Ta3Ir is a metal, with no band gap. It takes 3.5 eV to lift an electron across the band gap of LiTa3(Bi2O7)2. For Ta3Be2, the band gap is zero. Ta2AlC is metallic, so its band gap is 0 eV. The accepted value for the band gap of TaIrGe is 1.64 eV. The band gap of K7TaAs4 is 1.8 eV.